The band-gap energy is 2.2 eV for CF0.5 and 3.9 eV for KPb2C2O6F.